GaSe (R3m): Frequency of the rigid-layer (interlayer shear) E'(2) phonon in ε-polytype GaSe with 2.07 mass% Te (about 2.4% of the Se replaced), down from 0.584 THz undoped | measured | value 0.564 THz